The bandgap is 1.94 eV in BaHf0.54Zr0.46S3, against 1.89 eV in BaHf0.365Zr0.635S3.

What is the bandgap of HfNb? It has none, as it is a metal.

The bandgap in hafnium nickel stannide amounts to 0.49 eV.

The conduction band of BaHf0.45Zr0.55S3 lies around 1.88 eV above its valence band.

With a bandgap of 2.17 eV, BaHfN₂ is a semiconductor.

With a bandgap of approximately 1.02 eV, hafnium triselenide (HfSe₃) is a semiconductor.

The accepted value for the bandgap of SiH0.8O0.1Cl0.1 is around 2.53 eV.

With a bandgap of about 1.4 eV, C₂₆H₁₆ is a semiconductor.

Na₂FeH₄C₅(N₂O)₃ has a bandgap of about 2.45 eV.